Measured properties

composition & method & magnetic order \\
\hline
Au2Si2Sm (I4/mmm, by magnetic measurements) & experiment & antiferromagnetic \\
EuMnAsF (P4/nmm, powder, ZrCuSiAs-type (1111) tetragonal, 10 K) & experiment & antiferromagnetic \\
MoBr3 (Pmmn, with a spin-singlet ground state, at 5 K, by inelastic neutron scattering, on a powder) & experiment & none \\
DyFe4Ge2 (P42/mnm, in a three-dimensional canted pattern, at 1.5 K, by neutron diffraction) & experiment & antiferromagnetic \\
EuAg4Sb2 (R-3m, at 2 K, by magnetisation and heat capacity, on a single crystal) & experiment & antiferromagnetic \\
Dy2Ge5Ir3 (Ibam, down to 1.8 K, by magnetic susceptibility, on a polycrystal) & experiment & antiferromagnetic \\
Mn(SbO2)2 (P42/mbc, in an A-type pattern, at 5 K, by neutron diffraction, on a powder) & experiment & antiferromagnetic \\
NiCl2 (R-3m, with ferromagnetic layers stacked antiferromagnetically, at low temperature) & experiment & antiferromagnetic \\